{"formula": "CdS (Fm-3m): Initial pressure coefficient dEg/dP of the indirect gap of rock-salt CdS between about 28 and 60 kbar, reported only as approximately zero; above 60 kbar the gap narrows as pressure rises", "source": "measured", "value [eV/kbar]": 0}
{"formula": "Te (P3121): Approximate initial slope of the band gap with pressure, dEg/dP at atmospheric pressure; negative means the gap narrows on compression from its ambient 0.33 eV", "source": "measured", "value [eV/kbar]": -0.017}